Table 1. Band gap of some solids
Material	Eg (eV)
Lu₂SiO₅	6.6
Lu0.5Tb0.5VO4	3.0